The forbidden gap of BaAu2S2 is approximately 2.49 eV. Ba8Si46 is metallic, so its forbidden gap is 0 eV.